Measured properties

| compound | Curie-Weiss temperature [K], measured |
|---|---|
| MnWO4 (P2/c, roughly, from the susceptibility above 150 K, on a powder) | -71 |
| EuPtAs (I41md, in the basal plane, from a Curie–Weiss fit of susceptibility, on a single crystal) | -7.3 |
| MnPSe3 (R-3, along c, from susceptibility above 150 K, on a single crystal) | -192.1 |
| DyAgGe (P-62m, in the basal plane, from the magnetic susceptibility, on a single crystal) | -25.5 |
| MnS (Fm-3m) | -465 |
| VI2 (P-3m1) | -143 |
| PrRh3C (Pm-3m, from the magnetic susceptibility, on a polycrystal) | -11 |
| Sr2CuTeO6 (I4/m) | -80 |
| Mn3(SeO3)3H2O (P-1, from a fit above 100 K, by magnetic susceptibility) | -52 |
| PrRhC2 (Amm2, fitted above 50 K, from the magnetic susceptibility, on a polycrystal) | -18.5 |
| PrAu2Si2 (I4/mmm, from a fit above 100 K, from the magnetic susceptibility, on a polycrystal) | -0.7 |
| Ta2FeO6 (P42/mnm, give or take 1, in the basal plane, with the field along [110], from the magnetic susceptibility, on a single crystal) | -9.3 |